With a band gap of about 0.26 eV, CaMgSi is a narrow-gap material.

For Sc5Si3, the band gap is zero.

Y4AlSiNO8 is known to have a band gap of around 4.56 eV.

For Cu1.92Zn0.98Ge0.18Si0.85Se4, $E_g$ = 1.95 eV.

What is the band gap of Pd2Si? It has none, as it is a metal.

For UCu2Si2, the band gap is zero.

The accepted value for the band gap of Cd4SiS6 is about 2.75 eV.

Be2SiO4 ($E_g$ = 8.5 eV) is an insulator.

FeSi4P4 possesses a band gap of about 1.18 eV.

Co3Si is a metal ($E_g$ = 0 eV).